Band gap
- BaZr0.92Fe0.08O3: 3.2 eV
- BaHf0.176Zr0.824S3: 1.88 eV